Table 7. Energy gap of some solids
Material	E_g (eV)
GdBi2ClO4	2.34
gadolinium orthosilicate	5.95
gadolinium orthoaluminate	7.08
BaGdCuSe3	1.96
GdScS3	2.1
gadolinium orthoniobate (GdNbO4)	4.93
gadolinium metal	0
Ba2GdInSe5	2.24
CsHgGdSe3	2.54
gadolinium sesquichloride (Gd2Cl3)	0.85